{"formula": "La2O3 (P-3m1, powder): La fraction x in (Eu1-xLax)2O3 above which the oxide is purely hexagonal (A-type) at ambient conditions, that is with under 40% of the La replaced by Eu; at x = 0.6 a little monoclinic phase is already present", "source": "lab-measured", "value [La fraction x]": 0.6}